What is the bandgap of CuRh₂Se₄? It has none, as it is a metal. Hafnium triselenide (HfSe₃) is a semiconductor with a bandgap of around 1.02 eV. For silver aluminium diselenide, the bandgap is 2.55 eV. $E_g$(ZnCd₂Se₃) = 1.99 eV. NaAsSe₂ is characterized by a bandgap of approximately 1.87 eV. AgGa0.5In0.5Se2 is characterized by a bandgap of 1.4 eV. Ba₂Cr₄GeSe₁₀ is a semiconductor. Its bandgap is 0.64 eV. La₃Se₄Cl has a 1.75 eV bandgap. CuIn2Se3.5 possesses a bandgap of 1.22 eV. It takes 1.96 eV to lift an electron across the bandgap of Cs₂HgSn₃Se₈.